C3H7NO2S is a wide-gap material whose bandgap is approximately 4.68 eV.

Cr2S3 has a 0.9 eV bandgap.

Consider BaCu3GaS4, which has a bandgap of 2.2 eV.

The bandgap of Zn3In2S6 is about 2.81 eV.

K2Sn2S5 (Eg = 2.36 eV) is a semiconductor.

What is the bandgap of Cu2HgGeS4? It is approximately 1.6 eV.